Pt₃Y₇
Band gap: 0 eV

YV₂Al₂₀
Band gap: 0 eV

Y₂Rh₃Sn₅
Band gap: 0 eV

LiYF₄
Band gap: 10.3 eV

Pb₃Y
Band gap: 0 eV

Y₂PdGe₃
Band gap: 0 eV

Cs2NaY0.997Ce0.003Br6
Band gap: 6.16 eV

YB₄
Band gap: 0 eV

Y₃Os₈B₆
Band gap: 0 eV

Bi₂YO₄Cl
Band gap: 2.5 eV